Band gap
- SrHgSnS4: 2.72 eV
- HgO: 2.2 eV
- SrHgGeSe4: 2.42 eV
- Cs2Hg3S4: 2.81 eV
- KHg: 0 eV
- HgIBr: 2.7 eV
- InHg: 0 eV
- Hg3Mg5: 0 eV
- Cd0.2995Hg0.7005Te: 0.23 eV
- In0.4Ga1.6HgSe4: 1.99 eV